The band gap is 2.5 eV for MnGeN2 and 1.66 eV for Cd0.95Mn0.05Te.